| Crystal | Band gap (eV) |
|---|---|
| CdF2 | 8.0 |
| CdSiP2 | 2.2 |
| CdP2 | 2.02 |
| Cu2CdGeS3.2Se0.8 | 1.88 |
| Ag2CdSiS4 | 2.56 |
| CdSnAs2 | 0.26 |